Laboratory data

compound, source, optical gap [eV]
"Bi12SiO20 (I23, at an unstated temperature, by spectroscopic ellipsometry, on a single crystal)", experimental, 3.25
"C30H8F4O4 (P21/c, film, UV-vis absorption onset)", experimental, 2.3
"Li2In2GeS6 (Cc, at an unstated temperature)", experimental, 3.45
"CuBi2O4 (P4/ncc, the upper end of a range from 1.55 eV, at an unstated temperature, by surface photovoltage spectroscopy, on films in heterojunctions)", experimental, 1.6
"AgAlO2 (Pna21, at an unstated temperature, on a powder)", experimental, 2.95
"Sr2SnO4 (Cmce, roughly, at an unstated temperature, by optical absorption)", experimental, 4.6
"SrCuSeF (P4/nmm, at an unstated temperature, by optical transmission, on a film)", experimental, 2.8
"Sn0.962B0.038O2 (P42/mnm, film, transmittance)", experimental, 3.87
"Gd2SeO2 (P-3m1, roughly, at an unstated temperature, on a powder)", experimental, 3.6
"Y2O3 (Ia-3, film, cubic (C-type), optical absorption)", experimental, 5.76
"Mo0.5W0.5Se2 (P63/mmc, monolayer, photoluminescence, 12 K)", experimental, 1.63
"SnO1.946Cl0.054 (P42/mnm, film, UV-vis)", experimental, 3.82
"CaCuP (P63/mmc, film, hexagonal, planar Cu-P sheets, optical transmission and reflection)", experimental, 2.5
"FeAgO2 (R-3m, 3-layer polytype, powder, diffuse reflectance)", experimental, 1.82
"Sr0.99Eu0.01Al4O7 (C2/c, host absorption edge in VUV luminescence excitation, 300 K)", experimental, 6.1
"Ag3AsS3 (R3c, with the transitions taken as indirect, at an unstated temperature, from a Tauc plot)", experimental, 2.01
"CsErZnSe3 (Cmcm, for the face normal to the 10.9 Å axis, at an unstated temperature, by optical absorption, on a single crystal)", experimental, 2.56
"Cs3Bi2Br4.48Cl4.52 (P-3m1, diffuse reflectance)", experimental, 2.78
"MoSe2 (P-6m2, film, 1 layer, micro-photoluminescence, 12 K)", experimental, 1.64
"P2Pd3S8 (P-3m1, nanostructure, 2 layers, UV-Vis absorption onset)", experimental, 2.57
"CrSBr (Pmmn, film, 2 layers, micro-photoluminescence, 4 K)", experimental, 1.33
"Cs2TiI6 (Fm-3m, nanostructure, optical absorption)", experimental, 1.3
"Ca2Os2O7 (Imma, roughly, a direct gap, at 20 K, by linear extrapolation of optical conductivity, on a polycrystal)", experimental, 0.24
"Ag2SO4 (Fddd, at room temperature, by diffuse reflectance, on a polycrystalline sample)", experimental, 3.86